The band gap is 2.15 eV for LiVCuO4 and 0.95 eV for RbCuZrSe3.